Values from experiment

composition & method & Young's modulus [GPa] \\
\hline
Ta6Fe7 (R-3m) & experiment & 269 \\
Al0.8Co6.32W0.88 (Pm-3m, 5 K) & experiment & 260 \\
NbCr2 (Fd-3m) & experiment & 214 \\
Si (Fd-3m, film) & experiment & 155 \\